With a bandgap of 0.58 eV, Ba3GeO is a semiconductor.

YFe2Ge2 has a bandgap of 0 eV. It is a metal.

Ge0.946Sn0.054 has a 0.61 eV bandgap.

The accepted value for the bandgap of La3Ge2S8I is 3.1 eV.

It takes approximately 2.91 eV to lift an electron across the bandgap of Ba4Ge3S9Cl2.

For RbGeBr3, $E_g$ = 2.74 eV.